For AgPbBiSe3, the gap is approximately 0.48 eV.

AgBiSeO and LaS0.108Se0.892F have gaps of 0.95 and 2.23 eV, respectively.

Ga0.4In1.6Se3 possesses a gap of 2.04 eV.